Pb2BO3Br is known to have an energy gap of around 3.33 eV. NiWO4 and Sc2O3 have energy gaps of 2.97 and 6.0 eV, respectively. How wide is the energy gap in Ba2NiWO6? It's about 3.2 eV. TeO2 has an energy gap of about 3.8 eV. Eg(Ce2O3) = 2.4 eV.